Laboratory data

- LiAl0.32Co0.68O2 (R-3m): unit cell (measured) a = 2.806 Å, c = 14.108 Å
- V3Sn (Pm-3n, powder): unit cell (measured) a = 4.94 Å
- C3H6O3N2 (P21/c, 300 K): unit cell (measured) 10.02 Å³ per atom
- TbB6 (Pm-3m, 300 K): unit cell (measured) a = 4.103 Å
- H15C6N (Pca21, 150 K): unit cell (measured) a = 6.973 Å, b = 17.798 Å, c = 5.611 Å, 7.91 Å³ per atom
- Ba0.9Sr0.1Ti0.98Sn0.02O3 (P4mm, tetragonal perovskite, 300 K): unit cell (measured) a = 3.994 Å, c = 4.011 Å
- Cs4U5O17 (Pbcn): unit cell (measured) a = 18.776 Å, b = 7.07 Å, c = 14.958 Å, 19.09 Å³ per atom
- Mn4Al11 (P-1, 295 K): unit cell (measured) a = 5.088 Å, b = 8.844 Å, c = 5.056 Å